naphthalene
Energy gap: 5.0 eV

LuNiBC
Energy gap: 0 eV